Some typical values of the band gap are 1.6 eV for LaRhO3, 0 eV for LaZn, 2.56 eV for LaSO and 1.26 eV for La2PbSe4.